| composition | Young's modulus [GPa], experimental |
|---|---|
| Ti0.4Zr0.6 (P63/mmc, 298 K) | 89.5 |
| VNbMoTaW (Im-3m, 296 K) | 180 |